Values from experiment

CaH4SO6 (C2/c, relative to aqueous CaCl₂, by solid-state NMR, on a powder, for Ca) was studied experimentally, and its NMR chemical shift equals -19 ppm.